[lab-measured] Ni (Fm-3m): Approximate fall of the ferromagnetic Curie temperature of fcc Ni per at.% of In substituted, over 0 to 7.5 at.% In (positive means the Curie temperature decreases): value = 26.7 K per at.% In